The band-gap energy is 0.15 eV for CuIr₂S₄ and 2.0 eV for mercury thioindate.